Measured properties

K3GdCl6 (Fm-3m) by measurement -> melting point 1040 K
C13H12N2O2 (P-1) by measurement -> melting point 454 K
CoGeO3 (C2/c, powder) by measurement -> melting point 1650 K
C12H8O2S (C2/c) by measurement -> melting point 509 K